Lu₂Fe₃Si₅ has a band gap of 0 eV. It is a metal.

Osmium disilicide is known to have a band gap of 1.4 eV.

Co(SiP)₃ is a semiconductor whose band gap is around 1.46 eV.

HfSiS has a band gap of 0 eV. It is a metal.

What is the band gap of Mg0.457Mn0.543SiN2? It is 3.6 eV.

$E_g$(silicon(IV) selenide (SiSe₂)) = 2.4 eV.

The band gap of titanium disilicide (TiSi₂) is 0 eV, as it is metallic.

CoNb₄Si is a metal ($E_g$ = 0 eV).

What is the band gap of K₂EuSiSe₅? It is 2.0 eV.

Si0.096Ge0.882Sn0.022 is known to have a band gap of about 0.74 eV.